The forbidden gap of Sr2InO3CuSe is approximately 1.88 eV.

Zn2In2S5 is known to have a forbidden gap of about 2.62 eV.

With a forbidden gap of approximately 0.17 eV, InSb is a narrow-gap material.

InMo6Se8 is a metal, with no forbidden gap.

CsCdInTe3 (Eg = 1.78 eV) is a semiconductor.

The conduction band of Li2In2GeS6 lies 3.45 eV above its valence band.